Reported measurements

Cs2NaYbCl6 (Fm-3m, nanostructure, UV-vis absorption) was studied experimentally, and its optical gap equals 4.12 eV. Cs2TeI6 (Fm-3m, UV-vis reflectance) was studied experimentally, and its optical gap equals 1.59 eV. NaNO2 (Imm2, optical absorption onset (Sidman 1957), 77 K) was studied experimentally, and its optical gap equals 3.22 eV. As measured, C22H18NPCuI (P-1, powder, diffuse reflectance) is found to have an optical gap of 2.3 eV. As measured, RbH (Fm-3m, at an unstated temperature, by optical transmission) is found to have an optical gap of 4.91 eV. ErMnO3 (P63cm, powder, absorption edge) was studied experimentally, and its optical gap equals 1.35 eV. Y3Ga5O12 (Ia-3d, host exciton peak, 8 K) was studied experimentally, and its optical gap equals 5.93 eV. As measured, Ge0.57Sn0.43O2 (P42/mnm, ellipsometry) is found to have an optical gap of 3.98 eV. C22H14 (P-1, film, thin film phase, spectroscopic ellipsometry) was studied experimentally, and its optical gap equals 1.85 eV. HoNbO4 (C2/c, from a fit with excitons, not a Tauc plot, at room temperature, by diffuse reflectance, on a powder) was studied experimentally, and its optical gap equals 4.93 eV. V2O5 (Pmmn, nanostructure, orthorhombic alpha-V2O5, UV-Vis absorption, 300 K) was studied experimentally, and its optical gap equals 2.14 eV. BaPb0.55Sn0.45O3 (Imma, film, absorption edge in optical conductivity from UV-visible transmittance) was studied experimentally, and its optical gap equals 1.73 eV. Cs3Bi2Cl9 (Pnma, spectroscopic ellipsometry) was studied experimentally, and its optical gap equals 3.28 eV. CuBr (F-43m, the lowest exciton, extrapolated to 0 K) was studied experimentally, and its optical gap equals 2.97 eV. As measured, V2Te2O9 (Fdd2, roughly, from the cutoff near 620 nm, at an unstated temperature, by optical transmission, on a single crystal) is found to have an optical gap of 2.0 eV. Mo0.26W0.74S1.44Se0.56 (P-6m2, 1 layer, room-temperature photoluminescence peak) was studied experimentally, and its optical gap equals 1.8 eV. Li2In2GeSe6 (Cc, at an unstated temperature) was studied experimentally, and its optical gap equals 2.3 eV. Ca2Sb2O7 (Imma, from a Tauc plot, at an unstated temperature, by diffuse reflectance, on a powder) was studied experimentally, and its optical gap equals 4.5 eV. As measured, Sn0.96Co0.01Mo0.03O2 (P42/mnm, doped, rutile-type cassiterite, optical transmission) is found to have an optical gap of 3.34 eV. V2O5 (Pmmn, orthorhombic layered (Pmmn), optical reflectance) was studied experimentally, and its optical gap equals 2.38 eV. As measured, MoSe2 (P-6m2, film, 1 layer, room-temperature photoluminescence) is found to have an optical gap of 1.54 eV. P (Cmce, nanostructure, 1 layer, polarised reflectance, 77 K) was studied experimentally, and its optical gap equals 1.73 eV. As measured, Ca2CdP2 (Cmc21, at an unstated temperature, by optical measurements) is found to have an optical gap of 1.98 eV. As measured, La0.7Y0.3H3 (Fm-3m, fit of optical transmission edge) is found to have an optical gap of 2.15 eV.